The gap is 5.0 eV for Sm₂O₃ and 3.27 eV for Ba₃Sc₂Cu₂S₂O₅.